CdCNi3 has no band gap: it is a metal. For Rb2HC3N3O3, E_g = 4.96 eV. Triiron carbide (Fe3C) is a metal, with no band gap. Consider lithium carbonate, which has a band gap of around 7.5 eV. E_g(benzene (C6H6)) = 8.0 eV. For C (diamond), E_g = 5.47 eV.